Table 4. Bandgap of some solids
Material	$E_g$ (eV)
BaCoSO	1.3
LuCo3B2	0
LaCoGe3	0
Co3Si	0
PuCoGa5	0
CeCo3B2	0